Reported measurements

[experimental] MnBiO3 (C2/c): Approximate change of the monoclinic angle beta of BiMnO3 at the onset of ferromagnetic order near 100 K (negative means beta decreases); no anomaly was resolved in a, b, c or the Mn-O bond lengths: value = -0.1 degree